Band gap
- Y₂Mo₄O₁₅: 3.5 eV
- YB₄: 0 eV